The conduction band of Cd0.9482Zn0.0518Te lies approximately 1.54 eV above its valence band.

Cd₂BiVO₆ is a semiconductor with a band gap of 2.78 eV.

The accepted value for the band gap of Cd₄SiS₆ is 2.75 eV.

The accepted value for the band gap of Zn0.07Cd0.93S is 2.5 eV.

Take the band gap of CdSnP₂ to be 1.17 eV.

CsCdAuS₂ possesses a band gap of 3.06 eV.